The bandgap of SnZr0.58Ti0.42Se3 (0.78 eV) is narrower than that of HfS1.36Se0.64 (1.66 eV). Zn0.59Be0.41Se's bandgap is around 3.64 eV. PdSe2 is a narrow-gap material with a bandgap of about 0.4 eV. Another example is Se (hexagonal), with a bandgap of 1.8 eV. BaZnGeSe4 is a semiconductor whose bandgap is about 2.46 eV. Going from Cu3AsSe4 (I-42m) to Hf3SeS5, the bandgap rises from 0.88 eV to 1.73 eV. For K(NiSe)2, the bandgap is zero. It takes 0.58 eV to lift an electron across the bandgap of KPbBiSe3.